| Crystal | Band gap (eV) |
|---|---|
| Pt₂SnU₂ | 0 |
| CsSnBr2.01Cl0.99 | 2.1 |
| SnZrSe₃ | 1.07 |
| Ni₃Sn₂S₂ | 0 |
| YbZnSn | 0 |
| BaSnS₂ | 2.4 |